| Crystal | Forbidden gap (eV) |
|---|---|
| K2Cu2GeS4 | 2.3 |
| Pb0.975Na0.025Se0.5S0.25Te0.25 | 0.28 |
| AgMo6S8 | 0 |
| CuSm3GeS7 | 2.29 |
| ZnLu2S4 | 3.7 |
| Li2ZnSiS4 | 3.9 |